According to lab measurements, Ta0.58Ti0.42C (Fm-3m) has a Young's modulus of 479 GPa. According to lab measurements, ReB2 (P63/mmc, polycrystal, 300 K) has a Young's modulus of 642 GPa.